Na6Pb3(PS4)4
Gap: 2.7 eV

TlBiP2S6
Gap: 1.81 eV